The band gap is 12.0 eV in calcium difluoride, against 1.4 eV in Ca3Cu2O4Cl2.

For Ca5Bi2(NH)2, E_g = 0.94 eV.

Ca5C60 has a band gap of 0 eV. It is a metal.